How wide is the bandgap in cadmium diarsenide (CdAs2)? It's 1.0 eV.

The bandgap in CuPbAsS3 amounts to about 1.33 eV.

In3As1.989P1.011 is characterized by a bandgap of 0.7 eV.

With a bandgap of around 1.43 eV, Ba2AsSbSe5 is a semiconductor.

AsPd2 has a bandgap of 0 eV. It is a metal.

It takes around 1.06 eV to lift an electron across the bandgap of germanium diarsenide.

The bandgap of LaIrAs is 0 eV, as it is metallic.

The bandgap of Na2Cr3As3 is 0 eV, as it is metallic.

La4As3 has a bandgap of 0 eV. It is a metal.

What is the bandgap of arsenic monosulfide? It is around 2.5 eV.